The energy gap is 2.35 eV for BiSbYO₄Cl and 2.78 eV for Cd₂BiVO₆.